How wide is the gap in Zn0.76Ga0.24N0.24O0.76? It's 2.83 eV. The accepted value for the gap of Ge0.969Ga0.026Mo0.005O2 is 4.6 eV. The valence and conduction bands of TlGaSn2Se6 are separated by 1.86 eV. ZnGa2Te4 is characterized by a gap of 1.35 eV. Take the gap of CuGaSe0.75Te1.25 to be around 1.44 eV. Mn2Ga has a gap of 0 eV. It is a metal.